Laboratory data

[experimental] Fe (Im-3m): Relaxation volume of substitutional Mn in bcc Fe: change in crystal volume per Fe atom replaced by Mn, V0*(3/a0)*da/dx, from the measured slope of lattice parameter with Mn fraction x (positive = lattice expands); the higher of two quoted X-ray values: value = 1.1 A^3 per Mn atom